C₅H₆IN₃O₂ has a 2.53 eV band gap.

ThNiAsN has a band gap of 0 eV. It is a metal.

ZnGeGaN₃ is known to have a band gap of 3.03 eV.

With a band gap of around 2.61 eV, C₁₀H₄N₄S₄ is a semiconductor.

The conduction band of Mg0.457Mn0.543SiN2 lies around 3.6 eV above its valence band.

Ca₃N₂ is a semiconductor with a band gap of 1.55 eV.

TaON (P21/c)'s band gap is about 2.4 eV.

Mn₃AlN is a metal, with no band gap.

It takes approximately 2.82 eV to lift an electron across the band gap of Zn0.9Ga0.1N0.1O0.9.

Another example is Li0.5Zn0.5Ge1.5Ga0.5N3, with a band gap of 3.27 eV.